| Compound | E_g (eV) |
|---|---|
| PuRu₂ | 0 |
| YRuO₃ | 0.07 |